Laboratory data

BiSeI (Pnma, powder, 298 K) was studied experimentally, and its formation enthalpy equals -102.7 kJ/mol.